| Compound | Band gap (eV) |
|---|---|
| TaSe₃ | 0 |
| Cd0.37Zn0.63Se | 2.23 |
| GeSe | 1.16 |
| CsCdDySe₃ | 2.57 |